Reported measurements

- AlPt (P213, 1613 K): Cubic lattice constant of the high-temperature CsCl-type (beta) phase of PtAl, Pt-rich at 53 at.% Pt and measured at 1340 °C; the P213 (FeSi-type) phase at 50 at.% Pt has a = 0.49 nm at 25 °C (both given to two figures): value (experimental) 0.31 nm
- C (R-3m, powder, along c): Interlayer spacing d002 of graphite with 0.45 at.% substitutional boron (ideal pure graphite 0.3354 nm; the less well graphitised undoped control 0.33654 nm): value (experimental) 0.33557 nm
- FeB (Pnma, powder, Cmcm setting): Lattice constant b (long axis, Cmcm setting) of CrB-type alpha-FeB, the polymorph obtained by milling in place of Pnma beta-FeB: value (experimental) 0.7564 nm
- CrSb (P63/mmc, film, 30 nm): Spacing of the (-1100) planes, along the free film normal, of an epitaxial CrSb film compressed along [11-20] (0.4036 nm against 0.4103 nm in bulk) and stretched along [0001] (0.5634 nm against 0.5463 nm); the bulk a gives 0.3553 nm for this spacing. The load is biaxial rather than a pure uniaxial stress: value (experimental) 0.353 nm